$E_g$(LiCl) = 9.4 eV.

LiInSe₂ has a 2.86 eV bandgap.

Li₂RuO₃ is a narrow-gap material whose bandgap is 0.11 eV.

The bandgap of K₃Li₂Nb₅O₁₅ is approximately 3.2 eV.

LiLa₃SnS₇ possesses a bandgap of 2.4 eV.

The bandgap of Li₄GeS₄ is 4.13 eV.

It takes 4.65 eV to lift an electron across the bandgap of Li₃TaO₄.

Li0.95Zn0.05Ge1.95Ga0.05N3 is characterized by a bandgap of 3.81 eV.

The accepted value for the bandgap of Li₃Bi is 0.7 eV.

The conduction band of Li₂Nd₂Ti₃O₁₀ lies about 3.65 eV above its valence band.